Measured properties

Sc(Fe3Ge2)2 (R-3m, powder, 4.2 K): Magnetic hyperfine field at the Sc nuclei in magnetically ordered ScFe6Ge4 at 4.2 K; practically zero, as the fields of neighbouring, antiparallel Fe kagome bilayers cancel | measured | value 0 kOe
MnPS3 (C2/m): Spin-flop field of the antiferromagnet, extrapolated to 0 K, with 7.5% of the Mn replaced by Mg, down from 38 kOe in undoped MnPS3 | measured | value 27 kOe
MnPS3 (C2/m): Spin-flop field, extrapolated to 0 K, of undoped antiferromagnetic MnPS3, the x = 0 reference of a Mn1-xMgxPS3 series | measured | value 38 kOe
Cr2HgS4 (Fd-3m, polycrystal, 5 K): Approximate field needed to saturate the magnetisation of antiferromagnetic HgCr2S4 at 5 K under 5 kbar of hydrostatic compression, up from 10 kOe at zero pressure | measured | value 17 kOe